The accepted value for the band gap of ZnLa2Se4 is around 1.86 eV.

E_g(SrZn2P2) = 1.7 eV.

How wide is the band gap in Zn3Pb3TeV2O14? It's 3.68 eV.

Be0.6Zn0.4O has a 5.01 eV band gap.

What is the band gap of Sr2Ni0.2Zn0.8TeO6? It is 4.05 eV.

With a band gap of 3.6 eV, Na2Zn2S3 is a wide-gap material.

For Zn5CdSe6, the band gap is 2.43 eV.

The band gap of ZnMoO4 is 3.22 eV.

Another example is Zn2InGaO5, with a band gap of around 3.23 eV.

Sr2ZnGe2O7 is a wide-gap material whose band gap is 4.31 eV.